Table 1. Band gap of some solids
Material	Eg (eV)
zinc antimonate	3.38
Li2La2Ti3O10	3.64